Measured properties

## ZnGeP2 (I-42d): Approximate peak wavelength, at low temperature, of the longer-wavelength of two sub-gap optical absorption bands that involve the singly ionised Zn vacancy in ZnGeP2, strongest for light polarised along c (an optical transition, not a thermal level)
Experimental results
value: 2.2 micrometre

## CaF2 (Fm-3m): Wavelength of the visible d-d absorption band that eight-coordinated Co2+ introduces within the band gap of CaF2; a transition of the dopant, not the host's band gap
Experimental results
value: 0.55 micrometre